Reported measurements

formula, source, electron–phonon coupling constant
"Ta0.24V0.76 (Im-3m, McMillan)", measured, 0.583
"CsBi2 (Fd-3m, McMillan)", measured, 0.87
"Cd (P63/mmc, McMillan)", measured, 0.38
"HfNbTiVZr (Im-3m, McMillan)", measured, 0.653
"IrGe (Pnma, polycrystal, McMillan)", measured, 0.78
"ZrGeIr (Pnma, polycrystal, McMillan)", measured, 0.51
"MgPd2Sb (Fm-3m, polycrystal, McMillan)", measured, 0.53
"Lu1.00Ni0.68Si3.13 (Cmmm, McMillan)", measured, 0.44
"La(As3Os)4 (Im-3, McMillan)", measured, 0.534
"BaGe3 (I4/mmm, polycrystal, McMillan)", measured, 0.74
"LaNiSi (I41md, polycrystal, McMillan)", measured, 0.48
"Mo2C (Pbcn, polycrystal, McMillan)", measured, 0.51
"LuOs2 (P63/mmc, hexagonal Laves C14, MgZn2-type, McMillan)", measured, 0.59
"ReBe22 (Fd-3m, polycrystal, McMillan)", measured, 0.64
"V2.8Co0.2Si (Pm-3n, A15 cubic, McMillan)", measured, 0.72
"Ir (Fm-3m, McMillan)", measured, 0.34
"ScPd2Sn (Fm-3m, polycrystal, McMillan)", measured, 0.52
"NbV (Im-3m, McMillan)", measured, 0.62
"WS2 (C2/m, powder, McMillan)", measured, 0.88
"InTe (Fm-3m, polycrystal, McMillan)", measured, 0.78
"NbGaNi2 (Fm-3m, McMillan)", measured, 0.5
"LaSn3 (Pm-3m, McMillan)", measured, 0.8
"La7Rh3 (P63mc, McMillan)", measured, 0.64
"Ta4CoSi (P4/mcc, polycrystal, McMillan)", measured, 0.51